Measured properties

CrTe (P63/mmc, powder): Thermal expansion coefficient of the a axis, (1/a)(da/dT), in ferromagnetic CrTe just below the Curie temperature. Negative means that a grows on cooling as the spins order; above the transition it is +28e-6 per K, and ordering has no perceptible effect on c | lab-measured | value -65 1e-6 per K